Reported measurements

[measured] HgCr2S4 (Fd-3m, optical absorption edge): optical gap = 1.4 eV
[measured] ScCuO2 (R-3m, 3-layer polytype, film, optical absorption): optical gap = 3.6 eV
[measured] WSe1.26Te0.74 (P63/mmc, 1 layer, photoluminescence, 0 K): optical gap = 1.52 eV
[measured] C18H14N2O2S2 (P21/c, diffuse reflectance): optical gap = 2.46 eV